| Material | Band gap (eV) |
|---|---|
| palladium monohydride | 0 |
| SrPd₂As₂ | 0 |
| TmSbPd | 0.09 |
| palladium monosulfide (PdS) | 1.6 |